Bi2ClIO2 exhibits a forbidden gap of about 1.86 eV. The forbidden gap of CuBiSCl2 (1.44 eV) is narrower than that of Ag5P(S2Cl)2 (2.71 eV). Bi4ClI3O4 is a semiconductor whose forbidden gap is 1.81 eV. Cs2SnCl5.11Br0.89 has a forbidden gap of about 4.42 eV. TlCl is known to have a forbidden gap of approximately 3.2 eV. NbCl5 exhibits a forbidden gap of around 2.7 eV. The accepted value for the forbidden gap of CsSnCl3 is 2.8 eV. It takes around 3.0 eV to lift an electron across the forbidden gap of CrCl3. The conduction band of Hg3Se2Cl2 lies approximately 3.2 eV above its valence band.